Laboratory data

compound & method & Debye temperature [K] \\
\hline
Eu2Ir2O7 (Fd-3m, polycrystal, calorimetric) & experiment & 374 \\
Sr2CuTe0.9W0.1O6 (I4/m, calorimetric) & experiment & 409 \\
Zr2Ni (I4/mcm, polycrystal, calorimetric) & experiment & 240 \\
Fe0.109Ni0.891 (Fm-3m, elastic) & experiment & 475 \\
NbNi2Al (Fm-3m, calorimetric) & experiment & 300 \\
Fe0.616Ni0.384 (Fm-3m, elastic) & experiment & 398 \\
Ru (P63/mmc) & experiment & 555 \\
Nd (P63/mmc) & experiment & 163 \\
ZrAs1.4Se0.5 (P4/nmm, PbFCl type (ZrSiS branch), tetragonal, calorimetric) & experiment & 345 \\
TeO2 (P41212, calorimetric) & experiment & 232 \\
Pd (Fm-3m, polycrystal, calorimetric) & experiment & 278.3 \\
CaRuO3 (Cmcm, polycrystal, calorimetric) & experiment & 607 \\
Ar (Fm-3m) & experiment & 92 \\
ThIr3 (R-3m, ceramic, rhombohedral PuNi3 type, calorimetric) & experiment & 169 \\
IrGe4 (P3121, calorimetric) & experiment & 357.8 \\
In2Te3 (F-43m, elastic) & experiment & 159 \\
Ni (Fm-3m, elastic) & experiment & 472 \\
Cu0.03TaS2 (P63/mmc, doped, 2H, Cu-intercalated, calorimetric) & experiment & 246 \\
TaSe1.2Te0.8 (P-3m1, 1T polymorph, calorimetric) & experiment & 147 \\
Os (P63/mmc, elastic) & experiment & 477 \\
TiSi2 (Fddd, elastic) & experiment & 727 \\
BaZnAsF (P4/nmm, polycrystal, calorimetric) & experiment & 292 \\
CuSe2 (Pa-3, calorimetric) & experiment & 250 \\
Sb (R-3m) & experiment & 220 \\